The conduction band of C28H20F4N6 lies 0.81 eV above its valence band.

How wide is the gap in BC2N? It's approximately 2.0 eV.